Cs4HgSe4HO0.5 possesses a band gap of about 1.7 eV. How wide is the band gap in C4H19Cs19Hg7N4Se19? It's approximately 2.1 eV.